What is the band gap of Ca3B6Rh8? It has none, as it is a metal. The band gap of LuNiBC is 0 eV, as it is metallic. The accepted value for the band gap of ytterbium hexaboride is around 0.3 eV. The band gap of Li2Pd3B is 0 eV, as it is metallic. The accepted value for the band gap of boron monosulfide is about 3.1 eV. Pd5B2 is metallic, so its band gap is 0 eV. The band gap of B4NdRh4 is 0 eV, as it is metallic. It takes 1.56 eV to lift an electron across the band gap of B (β-rhombohedral). The band gap of Pb2BO3Br is 3.33 eV. Titanium monoboride is a metal, with no band gap.